| Crystal | Band gap (eV) |
|---|---|
| Ti₂Te₂P | 0 |
| Ga₂Te₃ | 1.1 |
| PbFe₂Te₄ | 0.55 |
| Bi2Te2.1Se0.9 | 0.33 |
| Cd0.9Zn0.1Te | 1.57 |
| Rh₂Te | 0 |